Table 7. Band gap of some solids
Material	Eg (eV)
La2Co2Se2O3	1.4
Sr3Ti2O7	3.2
Lu2O3	5.5
Zn2TiO4	3.44
CsOs2O6	0
Bi12TiO20	3.1
CrTaO4	2.82
Na3C3N3O3	5.06
TaON (P21/c)	2.4
LaCrO3	3.21